It takes 2.41 eV to lift an electron across the band gap of Cd2Hg2Br2S2. Cs2TiI2Br4 has a 1.38 eV band gap. Cs3Sb2Br9 has a wider band gap (2.36 eV) than Cs2TeBr6 (2.2 eV).